It takes around 5.35 eV to lift an electron across the gap of LaOBr. The gap of LaNi2Ge2 is 0 eV, as it is metallic. LaGa2 is a metallic conductor, and has no gap. Consider La2S3, which has a gap of 2.8 eV. La4Ge3S6O6 (Eg = 3.67 eV) is a wide-gap material. La3In has a gap of 0 eV. It is a metal. LiLaMgWO6 is known to have a gap of approximately 3.7 eV. LaIrAs has no gap: it is a metal. Consider Na2La2Ti3O10, which has a gap of approximately 3.5 eV. Take the gap of SrLaCuS3 to be 1.86 eV.